Measured properties

compound	value (measured) [cm-1/GPa]
CdCr2O4 (Fd-3m, cubic normal spinel, 300 K): T1u IR phonon mode (1), highest-frequency TO mode, initial linear coefficient	5.41
InN (P63mc, film, 295 K): Linear hydrostatic pressure coefficient of the E1(TO) phonon frequency (476 cm-1 at zero pressure) of wurtzite InN (positive: stiffens under compression)	5.3